Some typical values of the forbidden gap are 0 eV for Ta3Be2, 8.23 eV for CsBe2BO3F2, 0 eV for ThBe13 and 2.8 eV for beryllium telluride (BeTe).